Reported measurements

RbBr (Fm-3m, 300 K) | measured | elastic constant C44 3.8 GPa
FeNi (Fm-3m) | measured | elastic constant C44 106 GPa
Tl (Im-3m, at 523 K, by inelastic neutron scattering) | measured | elastic constant C44 12 GPa
Fe2SiO4 (Pnma) | measured | elastic constant C44 47 GPa